Take the bandgap of Tb4O4Se3 to be 1.38 eV.

Eg(Ba2TbBiO6) = 0.92 eV.

TbMn2O5 is a semiconductor whose bandgap is 1.4 eV.

KTaO3 (perovskite) is characterized by a bandgap of 3.57 eV.